Ba1.8H2.6I exhibits a band gap of approximately 3.1 eV. The band gap in In(OH)3 amounts to 5.15 eV. How wide is the band gap in SiH0.8O0.1Cl0.1? It's about 2.53 eV. The band gap of EuH2 is about 1.85 eV. The band gap of H2O is 7.4 eV. $E_g$(U3F12(H2O)) = 3.8 eV.